It takes 1.65 eV to lift an electron across the forbidden gap of GeS. Cu2S (chalcocite) (E_g = 1.2 eV) is a semiconductor. NiTa3S6 is a metal, with no forbidden gap. What is the forbidden gap of ScCuS2? It is 2.05 eV. The forbidden gap of LaS0.513Se0.487F (2.35 eV) is narrower than that of Ba2ZnS3 (3.18 eV).